| formula | unit cell, experimental |
|---|---|
| C (P63/mmc, monolayer, graphene) | a = 2.456 Å |
| CsU2O6 (R-3) | a = 15.423 Å, c = 19.182 Å, 18.29 Å³ per atom |
| NaVOAsO4 (P21/c, powder, monoclinic, P21/c setting, 300 K) | a = 6.647 Å, b = 8.709 Å, c = 7.216 Å |
| ZnV2O4 (I41/amd, powder, 1.8 K) | a = 5.953 Å, c = 8.374 Å |